Bi2FeCrO6's energy gap is 1.5 eV. Ca2Nb2O7 is a wide-gap material whose energy gap is 4.3 eV. For V6O13, the energy gap is 0.12 eV. What is the energy gap of NaTaO3? It is 4.0 eV. With an energy gap of about 7.08 eV, GdAl3(BO3)4 is an insulator. BaBi2Nb2O9 is known to have an energy gap of around 3.3 eV. For Ti0.9688V0.0312O2, Eg = 3.22 eV. La2O2SO4 is known to have an energy gap of approximately 5.3 eV. The accepted value for the energy gap of Ca3GeO is 0.8 eV. EuNbO4 exhibits an energy gap of 4.73 eV.